- C (P63/mmc): Approximate sample bias of the deeper of two resonant levels at an isolated pair of substitutional O atoms (on sixth-nearest-neighbour sites, assigned by comparison with simulated STM images) in the surface layer of graphite. Negative means an occupied state below the Fermi level; undoped graphite shows no such peak: value (measured) -0.25 V